Zn₃As₂ has a 0.93 eV bandgap.

EuFe₂As₂ is a metal (E_g = 0 eV).

Take the bandgap of GaP0.8As0.2 to be 2.2 eV.

Hg₃AsSe₄Br (E_g = 2.1 eV) is a semiconductor.

Consider CoAs₂, which has a bandgap of 0.35 eV.

AsI₃ has a bandgap of around 2.08 eV.

What is the bandgap of As? It is 0.3 eV.

In0.7Ga0.3As is a semiconductor whose bandgap is 0.58 eV.

E_g(Ga2.5As1.5Se1.5) = 1.6 eV.

The bandgap of Pb₂As₂S₅ is approximately 1.64 eV.